The conduction band of Ag₅SbS₄ lies 1.6 eV above its valence band. It takes 1.4 eV to lift an electron across the forbidden gap of CuAgZnSnS₄. What is the forbidden gap of AgTh₂? It has none, as it is a metal. Another example is Ag₅P(S₂Cl)₂, with a forbidden gap of about 2.71 eV. Ag₂Nb₄O₁₁ is a wide-gap material whose forbidden gap is 3.1 eV. For Ag₆Ge₁₀P₁₂, the forbidden gap is approximately 0.76 eV. The accepted value for the forbidden gap of Ag₂CO₃ is 2.5 eV. Going from AgBiO₃ to AgIO₄, the forbidden gap rises from 0.87 eV to 1.69 eV. With a forbidden gap of approximately 2.27 eV, AgAlTe₂ is a semiconductor.